The valence and conduction bands of NaSbS2 are separated by about 1.73 eV.

For BaMn2Sb2, the band gap is approximately 0.41 eV.

SbO2's band gap is 3.26 eV.

Bi(SbTe2)3 has a 0.17 eV band gap.

The accepted value for the band gap of Rb3Sb is 1.0 eV.

Another example is Ba2DySbO6, with a band gap of 4.52 eV.